Ag2PbSiS4 has a band gap of around 1.87 eV.

BaSiN2 has a wider band gap (4.1 eV) than Mn15Si26 (0.7 eV).

For chromium silicon tritelluride (CrSiTe3), the band gap is 0.4 eV.

With a band gap of about 3.8 eV, Mn0.47Zn0.53SiN2 is a wide-gap material.

For RuSiTa, the band gap is zero.